The bandgap of C₂₂H₁₈NPCuI (2.3 eV) is narrower than that of HgIBr (2.7 eV). The conduction band of AgI (wurtzite) lies around 3.0 eV above its valence band. CdI₂ possesses a bandgap of around 3.5 eV. The valence and conduction bands of Tl₄CdI₆ are separated by approximately 2.8 eV. Consider Rb₂PtI₆, which has a bandgap of 1.33 eV.